Reported measurements

[measured] CeIn5Ir (P4/mmm): Highest Sn content x in CeIrIn5-xSnx (Sn replacing In) at which a resistive superconducting transition is still seen above about 0.4 K; Sn suppresses the transition, which is at 1.2 K in undoped CeIrIn5: value = 0.03 Sn atoms per formula unit